The band gap is 5.9 eV in BaTeH2(OF2)2, against 0.7 eV in samarium(III) telluride (Sm2Te3). $E_g$(NaScTe2) = 1.2 eV. The valence and conduction bands of cerium(III) telluride (Ce2Te3) are separated by 1.2 eV. For germanium monotelluride (GeTe), the band gap is 0.7 eV. Tl5Te3 is a metallic conductor, and has no band gap. The band gap is 1.16 eV in Cd3In2Te6, against 0.2 eV in PbBi2Te4. Zinc gallium telluride (ZnGa2Te4) is a semiconductor with a band gap of approximately 1.35 eV. PbBi4Te7 exhibits a band gap of 0.2 eV.